Band gap
- CsSnCl3: 2.8 eV
- LaBi2ClO4: 2.79 eV
- Hg3Se2Cl2: 3.2 eV
- CrCl3: 3.0 eV
- Cu(OH)Cl: 2.4 eV
- RbPb2Cl2Br3: 3.62 eV
- NaBi3O4Cl2: 3.04 eV
- Pb2VO2(SeO3)2Cl: 2.41 eV
- Cs3Sb1.48Bi0.52Cl9: 2.83 eV
- CsSnCl0.3Br2.7: 1.87 eV